As measured, SiOs (P213) is found to have a unit cell of a = 4.73 Å.